Ir2Si2Th is a metallic conductor, and has no energy gap.

What is the energy gap of LaIrSi? It has none, as it is a metal.

The valence and conduction bands of CaIrO3 are separated by 0.34 eV.

IrSb2 has a 0.98 eV energy gap.